For Sr2ZnGe2OS6, $E_g$ = 3.3 eV. The energy gap in Cd0.9432Zn0.0568Te amounts to 1.55 eV. For Zn3In2S6, $E_g$ = 2.81 eV. Consider Li2ZnGeSe4, which has an energy gap of around 2.5 eV. Zn2In2S5 is known to have an energy gap of approximately 2.62 eV. What is the energy gap of SmZnAsO? It is approximately 1.9 eV.